CeOs4P12 is characterized by an energy gap of approximately 0.3 eV. Os is a metallic conductor, and has no energy gap. With an energy gap of 1.4 eV, OsSi2 is a semiconductor. Mo3Os has no energy gap: it is a metal. BaO3Os is metallic, so its energy gap is 0 eV. OsP2 possesses an energy gap of 1.2 eV. For Os4Al13, the energy gap is zero. The energy gap of HfOs2 is 0 eV, as it is metallic. OsNb has an energy gap of 0 eV. It is a metal. Os2Y is a metal, with no energy gap.